The band gap of Tl2CdGeSe4 (1.71 eV) is narrower than that of BaIn2Se4 (2.62 eV). Pb0.97Ge0.03Se is known to have a band gap of 0.25 eV. The band gap of YMo6Se8 is 0 eV, as it is metallic. CsZnErSe3's band gap is around 2.63 eV. Zn0.83Cd0.17Se is known to have a band gap of approximately 2.49 eV.